Zr3Bi is metallic, so its band gap is 0 eV.

ZrSi2 is a metal (Eg = 0 eV).

ZrNi2Sn is a metal (Eg = 0 eV).

The valence and conduction bands of Zr3N4 (I-43d) are separated by 1.6 eV.

Zr2Si is a metal (Eg = 0 eV).

The conduction band of ZrGeTe4 lies about 0.5 eV above its valence band.